What is the bandgap of Ce4Se3O4? It is about 1.69 eV.

Beryllium aluminium oxide (BeAl2O4)'s bandgap is about 9.0 eV.

The conduction band of SrBiClO2 lies around 3.5 eV above its valence band.

The conduction band of cadmium pyrotantalate lies 3.35 eV above its valence band.